Measured properties

In the laboratory, GaSb (F-43m, light holes) shows a hole mass of 0.042 m_e.

In the laboratory, InP (P63mc, nanostructure, in the basal plane) shows a hole mass of 0.25 m_e.